Measured properties

[measured] AgZnF3 (Pm-3m, powder): unit cell = a = 3.97 Å
[measured] ErCo2Ge2 (I4/mmm, powder): unit cell = a = 3.95 Å, c = 10.01 Å
[measured] Ag2BiO3 (Pc): unit cell = a = 5.95 Å, b = 6.31 Å
[measured] Y2C3 (I-43d, polycrystal): unit cell = a = 8.23 Å
[measured] K2C2H2N8O5 (Pnna, 153 K): unit cell = a = 24.51 Å, b = 8.03 Å, c = 4.7 Å
[measured] Na0.84Li0.16VO3 (C2/c): unit cell = a = 10.45 Å, b = 9.31 Å, c = 5.87 Å
[measured] BiFe0.99973Li0.00027O3 (R3c, nanostructure, 295 K): unit cell = a = 5.57 Å, c = 13.84 Å
[measured] Cr2H9C3N3O7 (P21/c, 293 K): unit cell = 10.5 Å³ per atom